It takes 2.36 eV to lift an electron across the forbidden gap of Cs2InAgBr6. InAs0.4Sb0.6 possesses a forbidden gap of 0.1 eV. For V3In, the forbidden gap is zero. The forbidden gap of In3Sn is 0 eV, as it is metallic. SnIn4S8 has a 2.0 eV forbidden gap. The conduction band of zinc indium telluride lies 1.4 eV above its valence band.